For Sr2NiWO6, the gap is 3.17 eV.

NiMn is a metal (Eg = 0 eV).

NiBr2 has a gap of 3.5 eV.

NiHf2 has a gap of 0 eV. It is a metal.

The gap of Ni21Zr8 is 0 eV, as it is metallic.

CuNi(CN)4 is a semiconductor. Its gap is 2.7 eV.

CeNi5 has a gap of 0 eV. It is a metal.

It takes about 2.2 eV to lift an electron across the gap of NiNb2O6.

Another example is HfNiSn, with a gap of 0.49 eV.

Ni is a metallic conductor, and has no gap.